The energy gap is 2.45 eV for Cu2CdSiS4, 3.61 eV for SrCdSiS4, 1.0 eV for cadmium diarsenide (CdAs2) and 2.83 eV for Cd0.5Ca0.5O.